The valence and conduction bands of KSr₄B₃O₉ are separated by around 3.91 eV.

Sr₂TiO₃F₂ is a wide-gap material with a forbidden gap of 3.36 eV.